Band gap
- Al0.25Ga0.25In0.5P: 2.25 eV
- GaAs0.5Sb0.5: 0.81 eV
- CuGa₃Se₅: 1.82 eV
- Ga0.999Eu0.001N: 3.39 eV
- CdGa₂S₄: 3.44 eV
- Gd₂Ti₂S₂O₅: 1.88 eV